Reported measurements

AgGa0.5In0.5Te2 (I-42d, film, optical absorption) by measurement -> band gap 1.14 eV
BaCu2S2 (Pnma, film) by measurement -> band gap 2.47 eV
Ba(CuSe)2 (Pnma, film, transmission and reflectance) by measurement -> band gap 1.89 eV
Mn3As2H26S8N10 (C2/c, optical absorption edge) by measurement -> band gap 2.46 eV
GaAs0.76Sb0.24 (F-43m, nanostructure, zinc blende, micro-photoluminescence, 300 K) by measurement -> band gap 1.05 eV
RuSb2 (Pnnm, marcasite, electrical resistivity) by measurement -> band gap 0.29 eV
TlCuSe (P4/nmm, polycrystal, Arrhenius fit of Hall carrier density) by measurement -> band gap 0.56 eV
BiSbTeSe2 (R-3m, tetradymite solid solution, scanning tunneling spectroscopy, 77 K) by measurement -> band gap 0.3 eV
Bi1.06Sb0.94Te3 (R-3m, film, 10.5 nm, tetradymite-type quintuple-layer structure, ARPES at 21.2 eV photon energy, 30 K) by measurement -> band gap 0.26 eV
HfS1.66Se0.34 (P-3m1, optical absorption edge, 300 K) by measurement -> band gap 1.73 eV
NiO (Fm-3m, film, rock salt, optical absorption) by measurement -> band gap 3.66 eV
MnS2 (Pa-3, approximate value quoted from Zhou et al. (2024)) by measurement -> band gap 2.0 eV